Co2O3 has a band gap of approximately 1.8 eV.

For LuCoC2, the band gap is zero.

Eg(CoAs2) = 0.35 eV.

CoHf2 has a band gap of 0 eV. It is a metal.

UCoGa is a metal (Eg = 0 eV).

CoNb4Si has a band gap of 0 eV. It is a metal.